Ag8GeTe6 is a narrow-gap material. Its gap is 0.43 eV.

Cu2ZnGeS4 (orthorhombic) is a semiconductor with a gap of about 2.1 eV.

The gap of copper cadmium germanium sulfide (2.05 eV) is narrower than that of CuLa3GeS7 (2.57 eV).

E_g(Cu2GeS1.8Se1.2) = 1.43 eV.

Li0.8Zn0.2Ge1.8Ga0.2N3 is a wide-gap material. Its gap is 3.54 eV.